In4Se3 (Pnnm) was studied experimentally, and its unit cell equals a = 12.31 Å.
C5H3O2N2Cl (P21/c, 293 K) was studied experimentally, and its unit cell equals 12.1 Å³ per atom.
As measured, NbPt3 (Pmmn) is found to have a unit cell of a = 4.56 Å, b = 5.53 Å.
As measured, C11H10AgF3N2O3S (P21/c, 173 K) is found to have a unit cell of a = 7.95 Å, b = 17.29 Å, c = 10.79 Å.
BaC6O5N2H4 (P-1, 295 K) was studied experimentally, and its unit cell equals 11.8 Å³ per atom.
Cr1.96Mn0.04GaC (P63/mmc) was studied experimentally, and its unit cell equals a = 2.89 Å, c = 12.61 Å.
Cs2AgNbSe4 (Fddd) was studied experimentally, and its unit cell equals b = 14.47 Å.
C14H12CuN2O8S2 (P-1, 100 K) was studied experimentally, and its unit cell equals 10.0 Å³ per atom.
As measured, ZnPd5Se (P4/mmm, 100 K) is found to have a unit cell of a = 3.94 Å, c = 6.91 Å.
La2BiO2 (I4/mmm, powder) was studied experimentally, and its unit cell equals a = 4.08 Å.
RbPH2O2 (Pnma, 298 K) was studied experimentally, and its unit cell equals a = 7.98 Å, b = 6.37 Å, c = 7.58 Å, 16.0 Å³ per atom.
SrBi2O4 (C2/m, powder) was studied experimentally, and its unit cell equals a = 19.3 Å, b = 4.36 Å, c = 6.1 Å.